Band gap
- Te₂Pd: 0 eV
- PdTl₂: 0 eV
- Y₂PdGe₃: 0 eV
- La₇Pd₃: 0 eV
- PdS: 1.6 eV
- PdP₂: 0.65 eV
- K₂PdCl₄: 1.83 eV
- Pd₄Se: 0 eV
- Pb₂Pd(SeO₃)₂Cl₂: 1.96 eV
- YPd₃: 0 eV